LaVO4's forbidden gap is about 3.5 eV. Another example is CrVO4, with a forbidden gap of about 2.6 eV. Another example is KV3O8, with a forbidden gap of approximately 1.91 eV. The forbidden gap is 3.1 eV in KVO3, against 1.45 eV in RbCu2VS4. What is the forbidden gap of PrV2Al20? It has none, as it is a metal. CuV2S4 has a forbidden gap of 0 eV. It is a metal. VN0.80 is metallic, so its forbidden gap is 0 eV. V4O7 has a forbidden gap of about 0.15 eV. Another example is PbTa2V2O11, with a forbidden gap of around 2.24 eV.